Na₃C₃N₃O₃
Bandgap: 5.06 eV

YTaO₄
Bandgap: 5.1 eV

CsSc(SeO₃)₂
Bandgap: 5.2 eV

Sm₂Ti₂O₇
Bandgap: 3.5 eV

Sr₂ZnSn₂OS₆
Bandgap: 3.52 eV

Sn₃O₄
Bandgap: 2.9 eV